Reported measurements

Measurements on Lu2Si5Ru3 (P4/mnc) yield a unit cell of a = 10.61 Å, c = 5.57 Å, 15.7 Å³ per atom.
Measurements on TlCu4Se3 (P4/mmm, powder, 300 K) yield a unit cell of c = 9.84 Å.
By experiment, one obtains for AlPO4 (C2/c) a unit cell of 22.5 Å³ per atom.
Measurements on YbPt3 (Pm-3m) yield a unit cell of a = 4.08 Å, 17.0 Å³ per atom.
By experiment, one obtains for SiO2 (P41212, 296 K) a unit cell of a = 4.97 Å, c = 6.93 Å, 14.3 Å³ per atom.
By experiment, one obtains for H3C3NO (P212121, 298 K) a unit cell of a = 3.87 Å, b = 6.69 Å, c = 24.92 Å, 10.1 Å³ per atom.
Measurements on In5Sb3 (I4/mcm) yield a unit cell of a = 8.34 Å, c = 12.34 Å.
By experiment, one obtains for CsTbS2 (P63/mmc) a unit cell of a = 4.1 Å.
Measurements on CuCl2 (C2/m, powder, 298 K) yield a unit cell of a = 6.9 Å, b = 3.3 Å, c = 6.82 Å.
By experiment, one obtains for LiMnO2 (I41/amd) a unit cell of a = 5.65 Å, c = 9.24 Å, 9.2 Å³ per atom.
Measurements on K3Na2LiTeO6 (Cc) yield a unit cell of 14.4 Å³ per atom.
Measurements on Fe2MnGe (P63/mmc) yield a unit cell of a = 5.21 Å, c = 4.24 Å.
By experiment, one obtains for MgP4 (P21/c) a unit cell of a = 5.14 Å, b = 5.08 Å, c = 7.53 Å.
By experiment, one obtains for CoTe2 (Pnnm, orthorhombic marcasite, Pnnm setting, 293 K) a unit cell of a = 5.32 Å, b = 6.32 Å.
Measurements on YHoV2O8 (I41/amd) yield a unit cell of a = 7.12 Å, c = 6.29 Å.
Measurements on CeTiGe (P4/nmm, powder) yield a unit cell of a = 4.14 Å, c = 7.96 Å.
By experiment, one obtains for Ag2GeS3 (Cmc21, powder) a unit cell of a = 11.79 Å, b = 7.08 Å, c = 6.34 Å.
Measurements on AgInTe2 (I-42d) yield a unit cell of a = 6.44 Å, c = 12.64 Å.
Measurements on Ce0.7Nd0.3O1.85 (Fm-3m, 293 K) yield a unit cell of a = 5.47 Å.
By experiment, one obtains for CaNi2As2 (I4/mmm, collapsed-tetragonal ThCr2Si2-type, 300 K) a unit cell of a = 4.06 Å, c = 9.92 Å.
By experiment, one obtains for Co3ZnV8O16 (Fd-3m) a unit cell of a = 8.39 Å.
Measurements on Ce2Ni2Mg (P4/mbm) yield a unit cell of a = 7.6 Å, c = 3.77 Å.
By experiment, one obtains for Nb3SiTe6 (Pnma) a unit cell of a = 6.35 Å, b = 13.94 Å, c = 11.51 Å, 25.5 Å³ per atom.
Measurements on AlB2 (P6/mmm, powder) yield a unit cell of a = 3 Å, c = 3.25 Å.
By experiment, one obtains for LaSn3Ru (Pm-3n) a unit cell of a = 9.77 Å, 23.3 Å³ per atom.
By experiment, one obtains for ScP (Fm-3m) a unit cell of a = 5.31 Å, 18.7 Å³ per atom.
By experiment, one obtains for BaYbFeCuO5 (P4mm, powder) a unit cell of a = 3.85 Å, c = 7.64 Å.
Measurements on Mn6AgP7O24 (P21/m) yield a unit cell of 12.2 Å³ per atom.
Measurements on H10C4NCl (Pnma, 200 K) yield a unit cell of a = 7.44 Å, b = 9.41 Å, c = 8.9 Å, 9.7 Å³ per atom.
By experiment, one obtains for Mn1.08Al0.86C0.06 (P4/mmm) a unit cell of c = 3.63 Å.
By experiment, one obtains for In2H16C6Se5N2 (C2/c, 293 K) a unit cell of 13.1 Å³ per atom.
By experiment, one obtains for Nb0.2Ta0.8Se2 (P63/mmc) a unit cell of a = 3.44 Å, c = 12.58 Å.